Band gap
- Mo₆Te₈: 0 eV
- vanadyl molybdate (VMoO₅): 1.6 eV
- MoC0.5B0.5: 0 eV
- NaAl(MoO₄)₂: 4.5 eV
- Mo₆S₃Br₆: 1.64 eV
- TlMo₆S₈: 0 eV
- LaFe0.5Mo0.5O3: 2.03 eV
- molybdenum ditelluride: 1.0 eV
- dimolybdenum nitride (Mo₂N): 0 eV
- Mo0.5Ru0.5: 0 eV